ZrSiO4 (I41/amd, in the basal plane, 293 to 793 K) by measurement -> linear thermal expansion coefficient 3.2 10⁻⁶/K